CH₄N₂O is an insulator with a band gap of 6.18 eV. What is the band gap of NaH₄C₃N₃O₄? It is approximately 5.06 eV. What is the band gap of V₃N? It has none, as it is a metal. Ba₂Si₅N₈ has a wider band gap (4.43 eV) than Ga0.999Eu0.001N (3.39 eV). Mg₃N₂'s band gap is approximately 2.8 eV. It takes approximately 1.6 eV to lift an electron across the band gap of Sr(ZnN)₂. Zr2.86N3.52O0.48 and Zn₂NBr have band gaps of 1.75 and 3.28 eV, respectively. For Ca₅As₂(NH)₂, the band gap is around 2.01 eV.